Table 1. Band gap of some solids
Material	Eg (eV)
CrO3	2.0
Cr3Os	0
ZnCr2Se4	1.28
CrSi2	0.35
Sb1.97Cr0.03Te3	0.17
CuSnCrS4	0.9
CrBr3	1.48
Cr2S3	0.9
PrCrO3	3.2
CrCl3	3.0